| Material | $E_g$ (eV) |
|---|---|
| CsZnPrTe3 | 2.12 |
| Lu0.5Pr0.5VO4 | 3.21 |